Gd₃WO₆Cl₃
Band gap: 3.65 eV

CsPbBr0.3Cl2.7
Band gap: 2.86 eV

Gd₂Cl₃
Band gap: 0.85 eV

PbCl₂
Band gap: 4.88 eV

Cs₂In₂Cl₆
Band gap: 3.0 eV

Rb₄CuSb₂Cl₁₂
Band gap: 0.9 eV

C₁₈H₁₀Cl₂O₂S₂
Band gap: 2.08 eV

Cs₂PtCl₆
Band gap: 2.16 eV

NiCl₂
Band gap: 4.7 eV

Cs2WO1.3Cl4.7
Band gap: 1.35 eV